{"formula": "Al2O3 (R-3c, 1673 K): Solid solubility limit of Ti in corundum Al2O3 at 1673 K in a reducing atmosphere, where Ti dissolves as Ti3+; above this amount a second phase forms. The source does not say whether the percentage is by mole or by mass", "source": "experimental", "value [% Ti]": 1}